LiGa0.55In0.45Te2
Bandgap: 1.84 eV

LiMo6Se8
Bandgap: 0 eV

Li2BaSnS4
Bandgap: 3.07 eV

LiZnPS4
Bandgap: 3.38 eV